{"formula": "Cu2O (Pn-3m, cuprite)", "source": "experimental", "electron mass [m_e]": 0.99}